Values from experiment

Experiments find that RbBr (Fm-3m) has a transverse speed of sound of 1.4 km/s.
Experiment gives Mn1.071Ag0.02Zn0.009Te (P63/mmc) a transverse speed of sound of 2 km/s.
Experiments find that LiCoO2 (R-3m, roughly, at 95% of full density, by pulse-echo ultrasound, on a textured polycrystal) has a transverse speed of sound of 4.1 km/s.
Experiments find that Ti (P63/mmc, polycrystal, 295 K) has a transverse speed of sound of 3.1 km/s.
Experiment gives Al2O3 (R-3c, at room temperature, by ultrasonic interferometry, on a polycrystal) a transverse speed of sound of 6.4 km/s.
Experiments find that Cu2Ga0.01Ge0.99Se3 (Imm2) has a transverse speed of sound of 2.2 km/s.